The bandgap of SnSe0.87S0.1I0.03 (0.93 eV) is narrower than that of Pb3.0SBr2.6I1.5 (2.33 eV). Potassium iodide (KI) is an insulator with a bandgap of 6.2 eV. Zinc diiodide (ZnI₂) is a wide-gap material. Its bandgap is approximately 4.75 eV.